Band gap
- InCuSeS: 1.2 eV
- MgAl2S4: 4.14 eV